| Compound | Eg (eV) |
|---|---|
| KF | 10.8 |
| InF3 | 8.2 |
| LaSeF (P4/nmm) | 2.2 |
| SmSF | 2.53 |